TiNi (P21/m): Latent heat absorbed on heating (positive = endothermic) at the martensite to cubic B2 austenite transition of Ti50Ni45Pd5, i.e. NiTi with 10% of the Ni replaced by Pd | experimental | value 25.8 J/g
AuCu (P4/mmm): enthalpy absorbed in the second of two steps by which L1_0 AuCu disorders on heating, from the long-period superstructure AuCu II to the disordered fcc alloy | experimental | value 9.4 J/g
AuCu (P4/mmm): enthalpy absorbed in the first of two disordering steps on heating, from L1_0 AuCu I (P4/mmm) to its long-period superstructure AuCu II | experimental | value 2.5 J/g
BaTiO3 (P4mm, polycrystal): Enthalpy absorbed on heating through the ferroelectric tetragonal to paraelectric cubic transition (peak at 392.4 K) with 20% of Ba replaced by Ca | experimental | value 0.52 J/g
Na4P2S6 (C2/m, powder, alpha to beta, 433 K): latent heat of alpha -> beta transition (approximate) | experimental | value 8.7 J/g